Laboratory data

Task: give the experimental result for Ga4Fe3 (C2/m, along c, 295 K).
Answer: resistivity 200 μΩ cm